Consider iron sesquioxide (Fe₂O₃), which has a band gap of 2.2 eV. FeNi₂Se₄ is a metal, with no band gap. Consider cesium sodium iron chloride, which has a band gap of 2.07 eV. Bi₂Fe₄O₉'s band gap is approximately 2.1 eV. PbFe0.5Nb0.5O3 is known to have a band gap of about 2.67 eV. The accepted value for the band gap of BaFe₂(PO₄)₂ is 1.5 eV.